Scandium arsenide (ScAs) is a metallic conductor, and has no bandgap. The conduction band of Mg(ScS2)2 lies approximately 3.0 eV above its valence band. ScGa3 is a metal, with no bandgap. ZnSc2S2.8Se1.2 (E_g = 1.83 eV) is a semiconductor. Another example is scandium bromide, with a bandgap of 3.5 eV. The bandgap of AgScO2 is around 3.8 eV. Consider NaSc(SeO3)2, which has a bandgap of 5.5 eV. How wide is the bandgap in scandium iodate? It's approximately 4.52 eV. Os2Sc has a bandgap of 0 eV. It is a metal. Sr3Sc2Cu2Se2O5 is known to have a bandgap of 2.9 eV.